When BaF2 (Fm-3m) is measured, the Ce3+ Stokes shift is 0.19 eV.